Co2O3 (Eg = 1.8 eV) is a semiconductor.

For CoTeO4, Eg = 2.42 eV.